The gap is 3.61 eV in SrCdSiS4, against 0.7 eV in Sr3AlSb3. LiSrAlF6 is characterized by a gap of around 10.4 eV. SrO has a gap of approximately 5.8 eV. SrGa2S4 possesses a gap of 4.4 eV. For SrPb3, the gap is zero. Take the gap of Sr0.95La0.05TiO3 to be approximately 3.02 eV. The gap of SrScCuS3 is 2.24 eV. What is the gap of SrPt2? It has none, as it is a metal. $E_g$(Na2SrGeS4) = 3.8 eV.